{"formula": "GeS (Pnma, nanostructure, optical absorption)", "source": "measured", "smallest direct gap [eV]": 1.6}